Measured properties

Na2CO3 (C2/m, at 589 nm, middle principal value) | experimental | refractive index 1.535
FeSiO3 (Pbca, at 589 nm, greatest principal value) | experimental | refractive index 1.789